iridium ditelluride (IrTe₂)
Band-gap energy: 0 eV

calcium monotelluride (CaTe)
Band-gap energy: 4.1 eV

PbIn₆Te₁₀
Band-gap energy: 1.08 eV

Ge(BiTe₂)₂
Band-gap energy: 0.2 eV

Cd0.9Zn0.1Te
Band-gap energy: 1.57 eV

Cu₂Ga₄Te₇
Band-gap energy: 1.04 eV

tetraindium tritelluride (In₄Te₃)
Band-gap energy: 0.48 eV

PbBi₄Te₇
Band-gap energy: 0.2 eV

cadmium tellurite
Band-gap energy: 3.9 eV

ditellurium iodide
Band-gap energy: 0.69 eV